Table 1. Band gap of some solids
Material	E_g (eV)
Rb2TiCu2S4	2.19
Rb6Ta4S25	2.35
Rb2Hg3Sn2S8	2.4
Rb7NbAs4	1.8